C5H11O2N (P21, 120 K) by measurement -> unit cell 7.97 Å³ per atom